SnTa3
Gap: 0 eV

Ta2NiS5
Gap: 0.27 eV

Li3TaO4
Gap: 4.65 eV

Cu3TaS4
Gap: 2.75 eV

FeTa3S6
Gap: 0 eV

CuTa2O6
Gap: 2.4 eV

TaIrGe
Gap: 1.64 eV

TaReSi
Gap: 0 eV

TaB2
Gap: 0 eV

YTaO4
Gap: 5.1 eV